Band-gap energy
- Mg2YVO6: 2.9 eV
- Mg2Cu: 0 eV
- CaMgZnN2: 2.45 eV
- MgSrSnSe4: 1.8 eV